GeSe2 is characterized by a gap of 2.5 eV. What is the gap of Cu2SrGeS4? It is 2.8 eV. What is the gap of Hg2GeTe4? It is 0.4 eV. With a gap of around 0.76 eV, Ag6Ge10P12 is a semiconductor. Going from ZnGeAs2 to Gd3Ga3Al2O12, the gap rises from 1.15 eV to 5.96 eV.